Measured properties

Measurements on Na2SrAl4Si4O16 (Iba2) yield a unit cell of a = 8.408 Å, b = 9.87 Å, c = 16.708 Å, 12.84 Å³ per atom.